Reported measurements

Pb19As26S58 (P21, powder, diffuse reflectance absorption edge) by measurement -> band gap 1.59 eV
BN (F-43m, zincblende) by measurement -> band gap 6.22 eV
ZnIn2S4 (R3m, optical absorption, 91 K) by measurement -> band gap 2.99 eV
Sr2Si5N8 (Pmn21, powder, orthorhombic, diffuse reflection spectroscopy) by measurement -> band gap 4.68 eV
Sr2NiWO6 (I4/m, powder, diffuse reflectance) by measurement -> band gap 3.17 eV
Bi2MoO6 (Pca21, nanostructure, orthorhombic, UV-Vis diffuse reflectance) by measurement -> band gap 2.58 eV
ZnOP0.08 (P63mc, nanostructure, UV-vis Tauc plot) by measurement -> band gap 3.27 eV
EuCu2SiS4 (P3121) by measurement -> band gap 2.36 eV
Ge0.81Sn0.19 (Fd-3m, band-to-band photoluminescence, 4 K) by measurement -> band gap 0.37 eV
FeSi4P4 (P1, powder, diffuse reflectance) by measurement -> band gap 1.18 eV
Cu0.665Ga0.635Ge0.36S2 (I-42d, diffuse reflectance, 295 K) by measurement -> band gap 2.28 eV
BiI (C2/m, at 316 K, by angle-resolved photoemission, on a single crystal) by measurement -> band gap 0.12 eV
Ni0.982Nb0.018O (R-3m, film, optical transmittance) by measurement -> band gap 3.7 eV
NaYbS2 (R-3m, optical absorption) by measurement -> band gap 2.7 eV
Zn5In2S8 (P3m1, powder, diffuse reflectance) by measurement -> band gap 2.88 eV
Sm2MnNiO6 (P21/c, film, 140 nm, valence-band photoemission plus O K-edge absorption, 300 K) by measurement -> band gap 1.8 eV